Experimental results

## Mg(As2Rh3)2 (P-6m2)
Measured results
unit cell: a = 7.27 Å, c = 3.61 Å

## Na2CaV4O12 (P4/nbm, powder)
Measured results
unit cell: a = 10.44 Å, c = 4.94 Å

## C20H20CdN6O9 (P-1, 293 K)
Measured results
unit cell: 10.3 Å³ per atom

## V2P2PbO14 (P212121, 293 K)
Measured results
unit cell: a = 6.38 Å, b = 6.38 Å, c = 25.36 Å, 13.6 Å³ per atom